| Compound | Band gap (eV) |
|---|---|
| KSbP₂S₆ | 2.9 |
| TlS₂ | 1.4 |
| Pb₅Sb₈S₁₇ | 1.5 |
| Cu0.65Ga0.615Ge0.375S2 | 2.36 |